Band gap
- PrSF: 2.6 eV
- Ag2F: 0 eV
- Ag2ZrF2(SeO3)2: 3.12 eV
- BaF2: 10.59 eV
- Sn3PO4F3: 4.31 eV
- RbPbCO3F: 4.1 eV
- Pb2Ti4O9F2: 3.0 eV
- MnF2: 9.0 eV
- KF: 10.8 eV
- RbF: 10.3 eV